Some typical values of the band gap are 2.8 eV for yttrium iron garnet and 1.8 eV for CuBi(WO₄)₂.